$E_g$(Mg3Sb1.4Bi0.6) = 0.27 eV.

The band gap of AgMg is 0 eV, as it is metallic.

Another example is MgF₂, with a band gap of about 12.2 eV.

LiMgVO₄ ($E_g$ = 3.43 eV) is a wide-gap material.